Some typical values of the gap are 4.73 eV for EuNbO4, 1.72 eV for KEuSiS4, 4.3 eV for Eu2O3, 3.39 eV for Ga0.999Eu0.001N, 0 eV for EuNi2P2, 0 eV for EuAuSb, 0 eV for EuAuAs, 2.15 eV for Na8Eu2(Ge2S6)2, 0 eV for EuAu5 and 1.1 eV for EuGa2Te4.